The band gap of BaPS₃ is 4.3 eV.

Tl₃TaS₄ is a semiconductor. Its band gap is about 2.6 eV.

Disilver sulfate has a wider band gap (3.86 eV) than Cu₆PS₅Br (2.2 eV).

Ce₃Br(SiS₄)₂'s band gap is around 2.82 eV.

What is the band gap of KSb₅S₈? It is 1.82 eV.

Ti₅S is a metallic conductor, and has no band gap.

Cu₂MnGeS₄ is a semiconductor whose band gap is 2.21 eV.

Ba₂Sb₂O₂S₃'s band gap is 2.78 eV.

K₂Hg₆S₇ is a semiconductor with a band gap of around 1.51 eV.